{"formula": "AlFeCo2 (Fm-3m, film, 25 nm): Saturation magnetostriction coefficient λ of a randomly oriented polycrystalline Co2FeAl film: slope of the induced in-plane uniaxial anisotropy constant against (3/2)(σxx − σyy), under non-equibiaxial piezoelectric strain and uniaxial bending up to ±0.47 GPa (not biaxial strain of a (110) crystal). Positive means the more tensile direction becomes the easy axis", "source": "measured", "value [1e-6 (dimensionless)]": 15}
{"formula": "AlFeCo2 (Fm-3m, film, 20 nm, 295 K): Saturation magnetostriction coefficient λ of a randomly oriented polycrystalline Co2FeAl film, from the slope of the FMR field against uniaxial in-plane bending stress σ up to ±1.15 GPa (not biaxial strain of a (110) crystal). The induced uniaxial anisotropy energy is (3/2)λσ; positive means the direction under tension becomes the easy axis", "source": "measured", "value [1e-6 (dimensionless)]": 13.8}